Reported measurements

SrTiO3 (I4/mcm, doped, tetragonal perovskite) | lab-measured | electron mass 1.8 m_e
In0.33Ga0.67N (P63mc, in the basal plane, 300 K) | lab-measured | electron mass 0.2 m_e
GaN (P63mc, wurtzite) | lab-measured | electron mass 0.23 m_e
CuBr (F-43m) | lab-measured | electron mass 0.21 m_e
PbSe (Fm-3m, transverse, 4 K) | lab-measured | electron mass 0.04 m_e